Some typical values of the band gap are 0 eV for AuPb₃, 0 eV for Ta₃PbS₆, 3.0 eV for Pb₂Ti₄O₉F₂, 2.94 eV for RbPb₂Br₄I, 2.47 eV for CsPbBr2.1Cl0.9, 0.48 eV for AgPbBiSe₃, 3.51 eV for RbPb₂Br₅, 0.2 eV for PbBi₂Te₄, 1.55 eV for Cu₂PbGeS₄ and 4.83 eV for RbPb₂Cl₅.